Measured properties

[measured] Cu3Ge (Pmmn, film): unit cell = c = 4.55 Å